Table 4. Band gap of some solids
Material	Eg (eV)
Pb5S2I6	1.8
RuS1.95	1.36
NiC2(SN)2	2.5
SrHgSnS4	2.72
Ag5SbS4	1.6
AgHgAsS3	1.9